Bandgap
- Cd12Ge17B8O58: 4.27 eV
- CdP4: 1.0 eV
- CsCdDySe3: 2.57 eV
- Cd: 0 eV
- CdYb2S4: 2.5 eV
- CdTl2SnSe4: 1.39 eV